The bandgap is 1.1 eV for zirconium triselenide, 2.0 eV for Eu3Ag2Ge2Se8, 2.31 eV for Cs2ZnGe3Se8, 2.01 eV for K2HgSnSe4, 0.86 eV for SnS0.1Se0.9, 0.72 eV for AgTlSe2, 1.77 eV for GaSe0.32Te0.68, 2.35 eV for copper tantalum selenide (Cu3TaSe4), 0 eV for YbPd2Si2 and 2.92 eV for Ce3I(SiS4)2.